| Crystal | Energy gap (eV) |
|---|---|
| PtSb | 0 |
| Ga0.878In0.122As0.113Sb0.887 | 0.58 |
| La₃Sb₄Au₃ | 0.15 |
| Cs3Sb1.86Bi0.14Cl9 | 2.88 |